How wide is the bandgap in Cu₂CdSnSe₄? It's 0.94 eV.

Ca₂CdP₂ is a semiconductor whose bandgap is 1.98 eV.